Fe3Se4 has no forbidden gap: it is a metal.

How wide is the forbidden gap in BaZr0.84Fe0.16O3? It's 3.0 eV.

Fe has a forbidden gap of 0 eV. It is a metal.

FePSe3 (E_g = 1.3 eV) is a semiconductor.